Consider CsAgCl2, which has a band gap of approximately 4.17 eV.

AgInO2 possesses a band gap of 1.92 eV.